{"formula": "Na2TiGeO5 (P4/nmm)", "source": "measured", "unit cell": "a = 6.67 Å, c = 5.56 Å, 13.74 Å³ per atom"}
{"formula": "Ba3FeIr2O8.5 (P63/mmc, 6-layer polytype)", "source": "measured", "unit cell": "a = 5.74 Å"}
{"formula": "CdH12C4S4N6O2 (P-1, 293 K)", "source": "measured", "unit cell": "12.27 Å³ per atom"}
{"formula": "Eu(Sb3Ru)4 (Im-3, 296 K)", "source": "measured", "unit cell": "a = 9.288 Å"}
{"formula": "MoH8S4N2 (Pnma, 173 K)", "source": "measured", "unit cell": "a = 9.587 Å, b = 6.945 Å, c = 12.2 Å, 13.54 Å³ per atom"}
{"formula": "SrRu4Sb12 (Im-3, powder)", "source": "measured", "unit cell": "a = 9.289 Å"}
{"formula": "AlNi (Pm-3m)", "source": "measured", "unit cell": "a = 2.887 Å"}
{"formula": "Te2Ir (C2, 100 K)", "source": "measured", "unit cell": "23.77 Å³ per atom"}